The bandgap is 4.84 eV for RbH3(SeO3)2, 0.5 eV for K0.8Fe1.6Se2, 2.9 eV for Sr3Sc2Cu2Se2O5 and 1.3 eV for Ga2Se1.2Te1.8.